Measured properties

composition & method & value [%] \\
\hline
Al (Fm-3m): Relative change in atomic volume at the pressure-induced fcc to hcp transition of Al near 200 GPa (negative: hcp is denser) & experiment & -1 \\
LiCaMgSiN3 (C2/m): Increase in unit-cell volume when 6% of the Ca is replaced by Sr, relative to the Sr-free crystal (positive means expansion) & experiment & 0.8 \\
Kr (Fm-3m): Approximate density excess of hcp krypton, formed by laser heating at 20 GPa, over fcc krypton (positive means hcp is denser) & experiment & 1.4 \\
MgO (Fm-3m, (100) face): Rumpling of the clean MgO (001) surface: height difference between top-layer O and Mg as a percentage of the bulk interlayer spacing (positive is O outward), uncertainty 0.5 & experiment & 1.07 \\
Te2Pd (P-3m1): Decrease in the unit-cell volume of PdTe2 between ambient pressure and 27 GPa at room temperature (positive means shrinkage) & experiment & 17.6 \\
RbI (Fm-3m, powder): Volume decrease of RbI at the pressure-induced NaCl-type to CsCl-type transition near 4 kbar, in percent of the NaCl-type volume at the transition (positive means contraction), from X-ray lattice parameters & experiment & 13.9 \\
Pd (Fm-3m, (111) face): Change of the spacing between the second and third atomic layers of Pd(111), relative to the bulk spacing (negative is contraction; uncertainty ±1.3 percentage points) & experiment & -1.3 \\
Sn (I41/amd): Relative change in volume per atom when β-tin transforms to diamond-structure α-Sn at ambient pressure (positive means expansion) & experiment & 27 \\
BN (P63/mmc, powder): Reduction of the interlayer lattice constant c of hexagonal BN between 0 and about 10 GPa of hydrostatic pressure at room temperature, as a percentage of its ambient value; positive means contraction & experiment & 14 \\
NaFeAs (P4/nmm, powder, 298 K): Approximate contraction of the in-plane lattice constant a when 20% of the Fe in NaFeAs is replaced by Co, relative to undoped NaFeAs (positive means a shrinks) & experiment & 0.1 \\
NbSe2 (P63/mmc, powder): Increase of the superconducting condensate's zero-temperature inverse squared London penetration depth (superfluid density over effective mass, proportional to the squared superfluid plasma frequency, not the normal-state Drude one) in 2H-NbSe2 from ambient pressure to 2.2 GPa of hydrostatic pressure; positive means it rises & experiment & 31.4 \\
Ba2N (R-3m, powder, 295 K): Relative volume decrease of Ba2N at its pressure-induced transition from R-3m (anti-CdCl2) to P-3m1 (anti-CdI2) at 2 GPa and room temperature (positive means shrinkage) & experiment & 1.6 \\
ZrCu (Pm-3m): Volume change when CsCl-type (B2) CuZr transforms on cooling to its mixture of Cm and P21/m martensites; positive is expansion & experiment & 0.147 \\
FeGe (P6/mmm): Approximate in-plane lattice distortion of FeGe at room temperature in the A-type antiferromagnetic state, (d(2-20) - d(200))/(d(2-20) + d(200)); it sets in near the Néel temperature of about 400 K and is zero in the hexagonal paramagnet above 430 K & experiment & 0.03 \\
AlN (P63mc, film): Share of implanted Na atoms (about 7 ppm) that sit on substitutional Al sites in AlN as implanted at room temperature, before annealing (±6 points; 49% are on near-octahedral interstitial sites) & experiment & 35 \\
GeO2 (P3221, film): Out-of-plane expansion of the (11-20) spacing relative to bulk (2.491 to 2.506 A; positive = expansion) in a (11-20)-oriented quartz-type GeO2 film compressed in plane by an X-cut quartz substrate; the film is partly relaxed and its in-plane strain was not quantified & experiment & 0.6 \\
Cs2UO4 (I4/mmm, powder, 295 to 973 K): linear thermal expansion on heating from room temperature to 973 K & experiment & 1.2 \\
Ru (P63/mmc, surface, (100) face, hcp, 430 K): d12 change relative to bulk, clean short termination & experiment & -10 \\
AlN (P63mc, film): Share of implanted Na atoms (about 7 ppm) that sit on substitutional Al sites in AlN after a 10 min anneal at 900 °C (±8 points; 16% remain interstitial, none found on N sites) & experiment & 65 \\
InSb (F-43m): Approximate share of ion-implanted Li atoms in InSb that sit on tetrahedral interstitial sites below 130 K, before they move to substitutional sites on warming & experiment & 60 \\
CsPbF3 (Pm-3m, powder, 187 K): Size of the relative volume jump (magnitude only, sign not stated) when cubic Pm-3m CsPbF3 changes to rhombohedral R3c at 187 K (the observed low-temperature phase is R3c, not Amm2 or I4/mcm) & experiment & 0.113 \\
YVO3 (Pnma, powder, 77 K): Contraction (positive means shorter) of the 5.6 A axis of YVO3 (b in Pbnm, a in Pnma) on cooling through 77 K, where the spin order changes from C-type to G-type together with the orbital order & experiment & 0.64 \\
BaRuO3 (P63/mmc, 6-layer polytype, powder, 300 K): Share of the corner-sharing octahedral (2a) sites occupied by Fe in 6H BaRuO3 with 35% of the Ru replaced by Fe (the face-sharing 4f sites hold 17% Fe) & experiment & 71 \\
PbS (Fm-3m, 80 K): Share of trace Sb atoms (at most 1e17 per cm3) that sit on S sites rather than Pb sites in Pb-rich n-type PbS (about 5e18 electrons per cm3), taken as the relative area of the anion-site line in the 119Sb emission Mössbauer spectrum (±2) & experiment & 78 \\